For SrGa₂S₄, $E_g$ = 4.4 eV.

For SrPt₃P, the bandgap is zero.

What is the bandgap of Sr₂ScO₃CuSe? It is 2.95 eV.

The bandgap of Bi₃Sr is 0 eV, as it is metallic.

LiSrAlF₆ possesses a bandgap of around 10.4 eV.

SrTa₂O₆ (orthorhombic) is a wide-gap material whose bandgap is 4.4 eV.